Measured properties

When Fe2O3 (R-3c, powder) is measured, the unit cell is a = 5.03 Å, c = 13.74 Å.
Researchers measured TiC0.1N0.9 (Fm-3m, 298 K) and found that its unit cell is a = 4.25 Å.
Researchers measured Cs2ZnGe3Se8 (P212121, 293 K) and found that its unit cell is a = 7.58 Å, b = 12.62 Å, c = 17.65 Å, 30.1 Å³ per atom.
When C11H8FNO (P-1, 293 K) is measured, the unit cell is 10.2 Å³ per atom.
When Pb0.85Ba0.15TiO3 (P4mm) is measured, the unit cell is a = 3.91 Å.
When K2ZnSi4O10 (P212121) is measured, the unit cell is a = 7.07 Å, b = 10.07 Å, c = 14.05 Å, 14.7 Å³ per atom.
Researchers measured NiGa2S4 (P-3m1, trigonal layered) and found that its unit cell is a = 3.62 Å, c = 12 Å.
When Cu2NiSnSe4 (I-4, nanostructure) is measured, the unit cell is a = 5.69 Å, c = 11.4 Å.
When FeH6C4O6 (P212121, 173 K) is measured, the unit cell is a = 7.86 Å, b = 8.92 Å, c = 8.98 Å, 9.3 Å³ per atom.
Researchers measured Al0.05Ti0.3167V0.3167Nb0.3167H1.84 (Fm-3m, fcc dihydride, CaF2-type) and found that its unit cell is a = 4.42 Å.
Researchers measured CdHg4C6S6Br4N6 (Fmm2) and found that its unit cell is a = 18.46 Å, b = 22.32 Å, c = 6.37 Å, 24.3 Å³ per atom.
Researchers measured LaBO3 (Pnma, 296 K) and found that its unit cell is a = 5.87 Å, b = 5.11 Å, c = 8.26 Å, 12.4 Å³ per atom.
Researchers measured HfMo2 (Fd-3m) and found that its unit cell is a = 7.54 Å, 17.9 Å³ per atom.
Researchers measured C5H9PO4S (Pna21, 292 K) and found that its unit cell is a = 11.57 Å, b = 9.72 Å, c = 7.11 Å, 10.0 Å³ per atom.
Researchers measured CaFe4Al8 (I4/mmm, 295 K) and found that its unit cell is a = 8.78 Å, c = 5.08 Å.
When CeAu2Ge2 (I4/mmm, powder, ThCr2Si2-type tetragonal, 300 K) is measured, the unit cell is a = 4.38 Å, c = 10.44 Å.
When Ba2.67La0.33Sn0.67Sb2.33Se8 (Pnma, orthorhombic Sr3GeSb2Se8 type, Pnma setting, 293 K) is measured, the unit cell is a = 12.63 Å, b = 4.63 Å, c = 29.63 Å.
When Pr11Ni4In9 (Cmmm, polycrystal) is measured, the unit cell is c = 3.75 Å.
When K2CdO2 (Pbcn) is measured, the unit cell is a = 10.09 Å, b = 6.19 Å, c = 6.15 Å, 19.2 Å³ per atom.
Researchers measured HoPt2 (Fd-3m, powder) and found that its unit cell is a = 7.59 Å.
Researchers measured Dy3Ga5O12 (Ia-3d, 300 K) and found that its unit cell is a = 12.31 Å, 11.6 Å³ per atom.
Researchers measured Y3Fe62B14 (Im-3m) and found that its unit cell is a = 12.36 Å, 12.0 Å³ per atom.
Researchers measured CsCr3O8 (Pnma) and found that its unit cell is a = 15.96 Å, b = 5.5 Å, c = 8.26 Å, 15.1 Å³ per atom.
When ScV6Sn6 (P6/mmm, 295 K) is measured, the unit cell is a = 5.47 Å, c = 9.2 Å.